formula, source, highest zone-centre phonon [cm⁻¹]
"GaS (P63/mmc, film, 2H hexagonal (beta))", experimental, 363
"CoFe2O4 (Fd-3m, powder)", experimental, 679
"CeAlGe (I41md, body-centred tetragonal, 300 K)", experimental, 367
"GaN (P63mc, 300 K)", experimental, 692
"Cu3BiS3 (P212121, film)", experimental, 331
SrCa(MoO4)2 (I41/a), experimental, 880
"NiMoO4 (P2/c, polycrystal, 295 K)", experimental, 852
C8H5ClMoO3 (P21/c), experimental, 3130
LaVO4 (P21/c), experimental, 882
"Ba3Nb2CoO9 (P-3m1, polycrystal)", experimental, 780
ZnGeAs2 (I-42d), experimental, 276
"TiSnO3 (R-3, powder, 300 K)", experimental, 706
"Cr2Ge2Te6 (R-3, layered van der Waals crystal, 270 K)", experimental, 294
"Tl3SbS3 (R3m, powder, 77 K)", experimental, 326
"NH4SH (P4/nmm, film, crystalline, 140 K)", experimental, 3020
"LiLaNb2O7 (I4/mmm, powder)", experimental, 943
"Cr2Ge2Te6 (R-3, layered rhombohedral R-3, 8 K)", experimental, 297
"Ba2YNbO6 (Fm-3m, powder)", experimental, 806
"BiSeBr (Pnma, film)", experimental, 180
"KLuS2 (R-3m, 300 K)", experimental, 287
InSe (P63/mmc), experimental, 227
"MgV2O6 (C2/m, powder)", experimental, 925
"InAs (F-43m, zinc blende, 300 K)", experimental, 217
"CrAgSe2 (R3m, in the basal plane, 14 K)", experimental, 264
"Li2O2 (P63/mmc, powder)", experimental, 790
"Ge0.875Sn0.125 (Fd-3m, diamond cubic, biaxially strained, 125 K)", experimental, 295
"K3CrO8 (I-42m, powder)", experimental, 919
"Sr2Fe2O5 (Ima2, film, 100 nm, 295 K)", experimental, 668
"TiS3 (P21/m, powder, monoclinic, TiS3-type (B variant))", experimental, 554
"CaC6 (R-3m, polycrystal)", experimental, 1500
"CuI (F-43m, zinc blende (gamma), 10 K)", experimental, 133
K2NaAlF6 (Fm-3m), experimental, 590